LaS0.254Se0.746F is known to have a band gap of about 2.28 eV.

BaSrInO3F is known to have a band gap of 4.08 eV.